Measured properties

Measurements on LaRhO3 (Pnma, 294 K) yield a unit cell of a = 5.7 Å, b = 7.9 Å, c = 5.52 Å, 12.4 Å³ per atom.
By experiment, one obtains for NaSbCO2F3 (C2/c) a unit cell of 13.8 Å³ per atom.
By experiment, one obtains for C39H43Cl6N15O2Pt3 (P21/c, 301 K) a unit cell of a = 12.59 Å, b = 18.74 Å, c = 20.8 Å.
By experiment, one obtains for RbLiBi2Mo4O16 (C2/c) a unit cell of 14.0 Å³ per atom.
By experiment, one obtains for BaP2O6 (P21/c) a unit cell of 13.9 Å³ per atom.
By experiment, one obtains for RbSc5Te8 (C2/m) a unit cell of a = 21.31 Å, b = 4.14 Å, c = 10.22 Å.
Measurements on ErAu (Pm-3m) yield a unit cell of a = 3.53 Å, 22.1 Å³ per atom.
Measurements on TbP4HO12 (P21/c, 293 K) yield a unit cell of 12.8 Å³ per atom.
By experiment, one obtains for CH8O3N5Br (P21/c, 173 K) a unit cell of 9.9 Å³ per atom.
By experiment, one obtains for Ba3CoIr2O9 (P63/mmc, 6-layer polytype, powder, 295 K) a unit cell of a = 5.76 Å, c = 14.29 Å.
By experiment, one obtains for Ba1.8H2.6I (P-3m1, 295 K) a unit cell of a = 4.51 Å, c = 8.08 Å.
By experiment, one obtains for Ni3.92Au3.08 (Fm-3m) a unit cell of a = 3.81 Å.
By experiment, one obtains for Sr3GeO (Pnma) a unit cell of a = 7.15 Å, b = 10.1 Å, c = 7.13 Å.